Some typical values of the band-gap energy are 2.0 eV for La5Cu6.33O4S7 and 3.47 eV for Cu6Ge6O18.